Sr₃BiN possesses an energy gap of 0.89 eV. Take the energy gap of Sr₅Ta₄O₁₅ to be 4.75 eV.